Experimental results

## Ti5Sn3 (P63/mcm, polycrystal, 1173 K): Measured solid solubility of Ta in Ti5Sn3 at 1173 K, with Ta mainly replacing Ti, in atomic percent of all atoms in the phase (a solubility limit, not an energy; quoted from Wang and co-workers, whose own 2014 abstract gives 5.9 at.%)
Experimental results
value: 6.1 at.% Ta